Experimental results

composition, source, saturation moment per atom [μB]
"CoFeCrGa (F-43m, quaternary Heusler, LiMgPdSn type with DO3 disorder, 8 K)", experimental, 0.53
"URhAl (P-62m, 2 K)", experimental, 0.35
EuGe3Ir (I4mm), experimental, 1.4
"YFe2 (Fd-3m, 4.2 K)", experimental, 0.97
"MnCo2Ge (Fm-3m, 5 K)", experimental, 1.3
"EuRhAl4Si2 (P4/mmm, tetragonal ordered KCu4S3-type, 1.8 K)", experimental, 0.88
"Ba2CoGe2O7 (P-421m, along c, 0.5 K)", experimental, 0.26
"Mn3O4 (I41/amd, spinel)", experimental, 0.26
"LaMnSi2 (Cmcm, powder, 4.2 K)", experimental, 0.45
"MnNiSb (F-43m, film, 5 K)", experimental, 1.3
"Fe2CrO4 (Fd-3m, film, 50 K)", experimental, 0.31
"Zn0.27Fe2.73O4 (Fd-3m, 5 K)", experimental, 0.72
"Co1.6Mn1.4Ga (F-43m, 5 K)", experimental, 0.85
"DyAgSb2 (P4/nmm, in the basal plane, 2 K)", experimental, 2.5
"SmMn2Ge0.2Si1.8 (I4/mmm, 1.5 K)", experimental, 0.34
"ErRuSi (Pnma, orthorhombic, 3 K)", experimental, 2.1